How wide is the band gap in LiYF4? It's 10.3 eV.

Li3GaP2 is a semiconductor whose band gap is 2.18 eV.

What is the band gap of Li0.031Ni0.969O? It is about 3.84 eV.

Li2Co(WO4)2 is characterized by a band gap of 2.96 eV.

BiLi is a metal, with no band gap.

Li2BaSnSe4 has a band gap of 2.18 eV.

Consider Li3TaO4, which has a band gap of about 4.65 eV.

LiRh is a metallic conductor, and has no band gap.

LiVCuO4 is characterized by a band gap of about 2.15 eV.

What is the band gap of LiBaF3? It is 9.8 eV.